{"formula": "Mg2Zn11 (Pm-3, cubic Mg2Zn11 type (cP39))", "source": "measured", "unit cell": "a = 8.552 Å"}
{"formula": "Li2TiO3 (Fm-3m, 300 K)", "source": "measured", "unit cell": "a = 4.143 Å"}
{"formula": "Ge (Fd-3m, diamond)", "source": "measured", "unit cell": "a = 5.657 Å"}
{"formula": "C10H9IO2S (P-1, 298 K)", "source": "measured", "unit cell": "11.92 Å³ per atom"}
{"formula": "TaNiTe5 (Cmcm)", "source": "measured", "unit cell": "b = 13.09 Å"}
{"formula": "NBr3O4F10 (P21212)", "source": "measured", "unit cell": "a = 8.884 Å, b = 15.136 Å, c = 8.309 Å, 15.52 Å³ per atom"}
{"formula": "C4H8O3N2 (P21/c, 100 K)", "source": "measured", "unit cell": "8.33 Å³ per atom"}
{"formula": "Gd3Ga2 (I4/mcm)", "source": "measured", "unit cell": "a = 11.666 Å, c = 15.061 Å, 25.62 Å³ per atom"}